Table 4. Band-gap energy of some solids
Material	$E_g$ (eV)
Cu0.735Ga0.71Ge0.285S2	2.11
Cu1.10Ga1.09Ge0.91S4	2.49
Li0.5Ag0.5GaSe2	2.2
Y3Ga5O12	6.6
GaF3	9.8
Ga1.4In0.6O3	3.98
CuGaSSe	2.08
Na2Ga2SiS6	3.93
AgGaGe2Se6	2.15
FeGa2.466Al0.534	0.35